For Zr₂Fe, the band gap is zero.

The band gap in In2FeS3.6Se0.4 amounts to 1.33 eV.